lead bismuth oxybromide
Band gap: 2.47 eV

BaSrTa2(NO2)2
Band gap: 1.95 eV

lead bismuth niobate
Band gap: 2.88 eV

ZnBaOS
Band gap: 3.9 eV

Ti0.995Cu0.005O2
Band gap: 3.17 eV

Sb5O7I
Band gap: 3.3 eV

Sr2CaWO6
Band gap: 3.6 eV

Gd3Sc2Ga3O12
Band gap: 6.4 eV

Ba2La2Zn(WO6)2
Band gap: 3.75 eV

lithium iridate (Li2IrO3)
Band gap: 0.34 eV